Chromium germanium carbide is a metal (E_g = 0 eV).

Chromium(III) oxychloride (CrOCl) has an energy gap of around 2.8 eV.

What is the energy gap of YGa5Co? It has none, as it is a metal.

Tricobalt boride has an energy gap of 0 eV. It is a metal.

YCo9Si4 is a metal (E_g = 0 eV).

It takes 0.77 eV to lift an electron across the energy gap of Co2Ge3Te3.

What is the energy gap of cobalt diantimonide (CoSb2)? It is 0.17 eV.

Dicobalt germanide has no energy gap: it is a metal.

The accepted value for the energy gap of dicobalt trioxide is 1.8 eV.

Y2Co17 is a metallic conductor, and has no energy gap.